HfS1.81Te0.19
Band-gap energy: 0.88 eV

CsZnAgS₂
Band-gap energy: 2.12 eV

GdMo₆S₈
Band-gap energy: 0 eV

Rb₂Sn₄S₉
Band-gap energy: 2.56 eV

Cs₂Hg₆S₇
Band-gap energy: 1.63 eV

Cu₂HgSnS₄
Band-gap energy: 0.9 eV

Mn₂Ga₂S₅
Band-gap energy: 1.58 eV

Gd₂Ti₂S₂O₅
Band-gap energy: 1.88 eV

CdIn₂Se₂S₂
Band-gap energy: 1.95 eV

Lu₂S₃
Band-gap energy: 3.18 eV